Table 6. Band gap of some solids
Material	E_g (eV)
TiSi	0
Co(SiP)₃	1.46